| Material | E_g (eV) |
|---|---|
| IrSe2 | 1.0 |
| IrAsSb | 0.4 |
| Ba8Al2IrO14 | 0.7 |
| Be5Ir | 0 |